Some typical values of the gap are 0.6 eV for AgSb0.3Bi2.7S5, 2.31 eV for AsI3(S8)3, 1.5 eV for Sn2SbS2I3 and 3.54 eV for lithium orthothiostannate.